Experimental results

By experiment, one obtains for FeC6SCl2O3 (P-1, 150 K) a unit cell of 17.24 Å³ per atom.
Measurements on Mn2CuO4 (Fd-3m) yield a unit cell of a = 8.31 Å, 10.25 Å³ per atom.
By experiment, one obtains for Fe3PO4O3 (R3m, powder, rhombohedral, hexagonal setting, 100 K) a unit cell of a = 7.999 Å, c = 6.852 Å.
Measurements on Cs2UPd3Se6 (Fmmm, 100 K) yield a unit cell of a = 10.103 Å, b = 15.505 Å, c = 17.55 Å, 28.64 Å³ per atom.
By experiment, one obtains for CrCl2 (Pnnm) a unit cell of a = 5.957 Å, b = 6.621 Å, c = 3.48 Å, 22.88 Å³ per atom.
By experiment, one obtains for K2P2O5F2 (C2/c) a unit cell of 15.64 Å³ per atom.
By experiment, one obtains for CuH12C6N4Cl2O4 (P21/c, 100 K) a unit cell of 10.05 Å³ per atom.
Measurements on NaInBP2HO9 (P21/c) yield a unit cell of 11.12 Å³ per atom.
By experiment, one obtains for BeAl2O4 (Pnma) a unit cell of a = 9.404 Å, b = 5.476 Å, c = 4.427 Å, 8.14 Å³ per atom.
Measurements on Tb3SiBr3 (I4132, 293 K) yield a unit cell of a = 11.467 Å, 26.93 Å³ per atom.
By experiment, one obtains for NdTiGe (P4/nmm) a unit cell of a = 4.11 Å, c = 7.836 Å, 22.06 Å³ per atom.
By experiment, one obtains for BaFeNiAs2 (I4/mmm) a unit cell of a = 4 Å, c = 12.677 Å.